Band gap
- U2Pd2In: 0 eV
- Ba2In2Si3O10S: 4.64 eV
- InSe: 1.25 eV
- Y2InSbO7: 2.62 eV
- Ga0.90In0.10Se: 1.92 eV
- In0.14Ga0.86Sb: 0.55 eV